C26H16
Band gap: 1.4 eV

C4H4N6O5
Band gap: 2.45 eV

Ba1.764H2.529I
Band gap: 3.1 eV

Ca5Sb2(NH)2
Band gap: 1.88 eV

CH4N2O
Band gap: 6.18 eV

NH4Zn2BO3Cl2
Band gap: 6.53 eV

KH2PO4
Band gap: 7.0 eV

C16H22Cl6F2N2Sn
Band gap: 4.24 eV

Ba1.724H2.447Cl
Band gap: 3.1 eV

AlH3
Band gap: 3.72 eV